Sm4Se3O4 is a semiconductor with a band gap of 1.9 eV.

The band gap in calcium selenide amounts to 3.85 eV.